Reported measurements

[experimental] Si (Fd-3m, the transverse mass): electron mass = 0.191 mₑ
[experimental] SrTiO3 (Pm-3m, a cyclotron mass, at a low temperature, by quantum oscillations, on electron-doped single crystals): electron mass = 1.5 mₑ